The forbidden gap is 9.5 eV for BaMgF4, 1.98 eV for BaHgSnSe4, 1.88 eV for BaZnSnSe4 and 5.8 eV for BaAl2O4.